For Ba2DySbO6, the forbidden gap is 4.52 eV.

For SbNbO4, E_g = 3.1 eV.

SbI3(S8)3 is a semiconductor. Its forbidden gap is 2.52 eV.

BaRu4Sb12 is a metal (E_g = 0 eV).

For Sn2SbS1.8Se0.2I3, the forbidden gap is about 1.6 eV.

For NaSb, E_g = 0.82 eV.

Ba2InSbSe5 possesses a forbidden gap of 1.92 eV.

The valence and conduction bands of Ca5In2Sb6 are separated by approximately 0.64 eV.

Gold diantimonide is a metal, with no forbidden gap.

It takes about 0.41 eV to lift an electron across the forbidden gap of BaMn2Sb2.